| Compound | Eg (eV) |
|---|---|
| TlFeTe2 | 0.42 |
| Sc3FeC4 | 0 |
| iron arsenic sulfide | 0.78 |
| AlFe | 0 |
| YbFO | 2.1 |
| YFe2Ge2 | 0 |
| Fe10Ti10O35 | 2.5 |
| FePSe3 | 1.3 |
| Mn3Ga | 0 |
| GaCuO2 (Pna21) | 1.47 |